Experimental results

| formula | unit cell, measured |
|---|---|
| C20H16Cl4FeS8Se8 (C2/c, 293 K) | 15.79 Å³ per atom |
| Eu2O3 (I213) | a = 10.84 Å, 15.92 Å³ per atom |
| Ba0.7Eu0.3ZrO3 (I4/mcm, 300 K) | a = 5.907 Å, c = 8.327 Å |
| Na5Ti2Si2PO13 (P-1) | 12.01 Å³ per atom |